Table 4. Bandgap of some solids
Material	Eg (eV)
K2ZnSn2Se6	1.71
ZnTiO3	3.1
ZnSb2O6	3.38
Cs2ZnSn3Se8	2.12
CuAgZnSnS4	1.4
K10Zn4Ge4S17	3.34